Table 4. Bandgap of some solids
Material	$E_g$ (eV)
gadolinium fluorosulfide	2.53
BaSF	2.7
barium copper sulfur fluoride (BaCuSF)	3.2
LaFS0.11Se0.89	2.23
barium fluoride	10.59
SnI₂(O₃F)₂	4.08